Band-gap energy
- Cd2NF: 2.48 eV
- Zn0.07Cd0.93S: 2.5 eV
- Cd4GeS6: 2.52 eV
- Cd0.908Zn0.092Te: 1.56 eV